| Material | Energy gap (eV) |
|---|---|
| Bi2GaNbO7 | 2.75 |
| manganese bismuth (MnBi) | 0 |
| Ca4Bi6O13 | 2.82 |
| BaBiClO2 | 3.71 |